$E_g$(Sr(ZnN)2) = 1.6 eV.

BN (hexagonal) has a wider bandgap (5.96 eV) than Ba3Si6O12N2 (5.25 eV).

Another example is hafnium(IV) nitride (Hf3N4), with a bandgap of 1.8 eV.

C5H6IN3O2 exhibits a bandgap of approximately 2.53 eV.

The bandgap in C24H56BiI9N4 amounts to approximately 1.58 eV.